CsCdCeSe3 exhibits a band gap of around 2.4 eV.

How wide is the band gap in Cs2O? It's approximately 2.0 eV.

Going from Cs3BAs2 to Cs2SnCl6, the band gap rises from 1.8 eV to 3.9 eV.

The band gap in CsInSe2 amounts to 2.81 eV.

Consider CsAgCdS2, which has a band gap of 2.42 eV.